Table 2. Band gap of some solids
Material	E_g (eV)
EuIr4In2Ge4	0.26
Tl0.8In0.8Sn0.2Se2	1.79